GaNb4Se8 (E_g = 0.12 eV) is a narrow-gap material. The bandgap of Nb is 0 eV, as it is metallic. NbRu3 is a metal (E_g = 0 eV). Nb3P is metallic, so its bandgap is 0 eV. E_g(Na0.5Bi2.5Nb2O9) = 3.46 eV. With a bandgap of 2.7 eV, NbCl5 is a semiconductor.